Band gap
- SrIr4In2Ge4: 0.25 eV
- Nb5Ge3: 0 eV